According to lab measurements, Al2Fe2.7Mn0.3Si3 (P-1, 99.4% dense, 1.3e+21 carriers per cm³, Hall, 295 K) has a hole mobility of 6.4 cm²/(V s).

In the laboratory, ZnAs2 (P21/c, 1e+16 carriers per cm³, 300 K) shows a hole mobility of 50 cm²/(V s).